Measured properties

RbMnF3 (Pm-3m, 300 K) | experimental | elastic constant C11 117.4 GPa
Ar (Fm-3m, 0 K) | experimental | elastic constant C11 4.39 GPa
Fe80.49Ga19.5N0.01 (Im-3m) | experimental | elastic constant C11 173.4 GPa
Al0.68Sc0.32N (P63mc) | experimental | elastic constant C11 307 GPa
Al5Ga2As7 (F-43m) | experimental | elastic constant C11 118.9 GPa
V2O5 (Pmmn) | experimental | elastic constant C11 220 GPa
Ho2Ti2O7 (Fd-3m) | experimental | elastic constant C11 348.4 GPa
Nb0.56Mo0.44 (Im-3m, 298 K) | experimental | elastic constant C11 336.3 GPa
La1.86Sr0.14CuO4 (I4/mmm, tetragonal) | experimental | elastic constant C11 266.6 GPa
PbTe (Fm-3m, 10 K) | experimental | elastic constant C11 125.8 GPa
Ni (Fm-3m, 4 K) | experimental | elastic constant C11 261.4 GPa
AlGa3As4 (F-43m) | experimental | elastic constant C11 118.9 GPa
LiCl (Fm-3m, 300 K) | experimental | elastic constant C11 49.27 GPa
Zr (P63/mmc) | experimental | elastic constant C11 144 GPa
Li4Mg (Im-3m, 298 K) | experimental | elastic constant C11 22.8 GPa
RbNiCl3 (P63/mmc, 295 K) | experimental | elastic constant C11 37.1 GPa
Ta0.904W0.096 (Im-3m, 298 K) | experimental | elastic constant C11 285.8 GPa
CaMg(CO3)2 (R-3) | experimental | elastic constant C11 206 GPa
SrF2 (Fm-3m, 300 K) | experimental | elastic constant C11 121.6 GPa
Fe0.225Ni0.775 (Fm-3m, 4 K) | experimental | elastic constant C11 247.6 GPa
ZrN (Fm-3m, 295 K) | experimental | elastic constant C11 471 GPa
SiO2 (P41212) | experimental | elastic constant C11 59.4 GPa
P (Cmce, black phosphorus (orthorhombic, puckered honeycomb layers)) | experimental | elastic constant C11 178.6 GPa
Fe85.38Ga14.6B0.02 (Im-3m) | experimental | elastic constant C11 198.4 GPa
NbN (Fm-3m, film) | experimental | elastic constant C11 556 GPa
Sr2RuO4 (I4/mmm, 300 K) | experimental | elastic constant C11 232 GPa
YAg (Pm-3m, 300 K) | experimental | elastic constant C11 102.4 GPa
Cu (Fm-3m) | experimental | elastic constant C11 169 GPa
Fe1.09Ni2.91 (Fm-3m) | experimental | elastic constant C11 230.4 GPa
BaF2 (Fm-3m) | experimental | elastic constant C11 89.2 GPa
Hf (P63/mmc) | experimental | elastic constant C11 190.1 GPa
H2 (P63/mmc, 13.2 K) | experimental | elastic constant C11 0.334 GPa